Table 8. Band gap of some solids
Material	Eg (eV)
thorium nitride fluoride (ThNF)	3.0
C₂₂H₁₈NPCuI	2.3
Zn0.9Ga0.1N0.1O0.9	2.82
C₄H₁₀N₂O₄	5.1
Zn0.51Ga0.49N0.49O0.51	2.65
Li0.95Zn0.05Ge1.95Ga0.05N3	3.81
LiGe₂N₃	4.16
Na₃Sn₂ClF₆	3.88
Na₂ZnSn₂S₆	2.71
NaLa(WO₄)₂	4.07